KHg
Gap: 0 eV

HgIn₂Te₄
Gap: 0.86 eV

Cs₂HgSe₂(H₂O)₂
Gap: 2.4 eV

Cd₂Hg₂Br₂S₂
Gap: 2.41 eV

SrHgGeSe₄
Gap: 2.42 eV

Hg₂Nb₂O₇
Gap: 1.8 eV

HgSO₄
Gap: 4.13 eV

Hg₄BiS₂Cl₅
Gap: 2.52 eV

Hg₃Zr
Gap: 0 eV

Hg₃S₂Cl₂
Gap: 2.56 eV